| Compound | Eg (eV) |
|---|---|
| neodymium monosulfide (NdS) | 0 |
| CuPS₃ | 2.2 |
| Y₃GaS₆ | 2.88 |
| Tl₃AsS₄ | 1.8 |